K₂EuSiSe₅ is characterized by a band gap of 2.0 eV.

Another example is KBiS₂ (alloy), with a band gap of approximately 1.23 eV.

K(NiSe)₂ is a metal, with no band gap.

Potassium vanadium antimonide is a metal (Eg = 0 eV).